Researchers measured Ba0.01Pb0.99TiO3 (P4mm) and found that its unit cell is a = 3.9 Å, c = 4.13 Å.